Band gap
- Cu2Sn0.5Si0.5S3: 1.4 eV
- SnS0.3Se0.7: 0.91 eV
- Cu2WS4: 2.1 eV
- Sb2S3: 1.7 eV